Some typical values of the forbidden gap are 1.38 eV for copper cadmium tin sulphide (Cu2CdSnS4), 0.12 eV for EuCu3Fe4O12, 1.86 eV for Ba2ThCu2S5, 3.74 eV for Cs5Cu3Cl6I2, 2.99 eV for cuprous bromide and 3.21 eV for BaSr2Sc2Cu2S2O5.